Forbidden gap
- CaAlSiN₃: 4.91 eV
- Ba0.928Ca0.072Si2: 1.17 eV
- Cd0.5Ca0.5O: 2.83 eV
- Ca₃AlSb₃: 0.65 eV
- Ba₂CaWO₆: 3.6 eV
- CaI₂: 6.0 eV